Laboratory data

Task: give the experimental result for GdInCu2 (Fm-3m).
Answer: unit cell a = 6.64 Å, 18.3 Å³ per atom

Task: give the experimental result for ThBe13 (Fm-3c).
Answer: unit cell a = 10.39 Å, 10.0 Å³ per atom

Task: give the experimental result for BaRhO3 (P63/mmc).
Answer: unit cell a = 5.74 Å, c = 9.64 Å, 13.8 Å³ per atom

Q: What unit cell has been measured for C9H9O (P-1, 173 K)?
A: 9.1 Å³ per atom.

Task: give the experimental result for CdH14C4N2Cl4O (P21/c, 295 K).
Answer: unit cell 11.5 Å³ per atom

Q: What unit cell has been measured for CsCr5S8 (C2/m)?
A: a = 17.91 Å, b = 3.46 Å, c = 8.73 Å.

Task: give the experimental result for EuCo1.8Ni0.2P2 (I4/mmm).
Answer: unit cell a = 3.79 Å, c = 11.26 Å

Q: What unit cell has been measured for ZnCr6Si2Pb10O32F2 (P-1)?
A: 14.9 Å³ per atom.

Q: What unit cell has been measured for Nd2NiGe3 (P6/mmm, 300 K)?
A: a = 4.14 Å, c = 4.18 Å.

Q: What unit cell has been measured for K3SiTe3 (C2/m)?
A: a = 9.65 Å, b = 13.62 Å, c = 8.9 Å.

Task: give the experimental result for Ga2SeS (P63/mmc).
Answer: unit cell a = 3.67 Å

Task: give the experimental result for CaMnSi (P4/nmm).
Answer: unit cell a = 4.18 Å, c = 7.14 Å

Task: give the experimental result for Zn0.5Fe1.5CrO4 (Fd-3m, spinel).
Answer: unit cell a = 8.39 Å

Task: give the experimental result for Sr2CaTeO6 (P21/c).
Answer: unit cell 13.9 Å³ per atom

Q: What unit cell has been measured for TiFe1.2Ni0.8Al (Fm-3m, Heusler, Fe/Ni mixed on 8c, partial Ti/Al disorder)?
A: a = 5.87 Å.

Task: give the experimental result for Gd0.875Y0.125AlO3 (Pnma).
Answer: unit cell a = 5.3 Å, b = 7.43 Å, c = 5.24 Å

Task: give the experimental result for Rb3Er3P4S16 (P21/c).
Answer: unit cell 25.5 Å³ per atom

Q: What unit cell has been measured for HgPd (P4/mmm)?
A: a = 3.03 Å, c = 3.7 Å.

Q: What unit cell has been measured for VPH6C2NO5 (P21/c, 293 K)?
A: 9.1 Å³ per atom.

Task: give the experimental result for K2Mg3S3O16H6 (Cmc21, orthorhombic, Cmc21 setting, 100 K).
Answer: unit cell a = 17.82 Å, b = 7.49 Å, c = 9.77 Å

Q: What unit cell has been measured for Hf5P7Pd9 (Amm2)?
A: a = 3.78 Å, b = 26.38 Å, c = 6.5 Å, 15.4 Å³ per atom.

Task: give the experimental result for C3H7O2N (P212121, 296 K).
Answer: unit cell a = 5.78 Å, b = 6.04 Å, c = 12.32 Å, 8.3 Å³ per atom

Q: What unit cell has been measured for CaHBr (P4/nmm)?
A: a = 3.86 Å, c = 7.91 Å, 19.6 Å³ per atom.

Q: What unit cell has been measured for Hf2Ga3 (Fdd2)?
A: a = 9.4 Å, b = 13.63 Å, c = 5.47 Å, 17.5 Å³ per atom.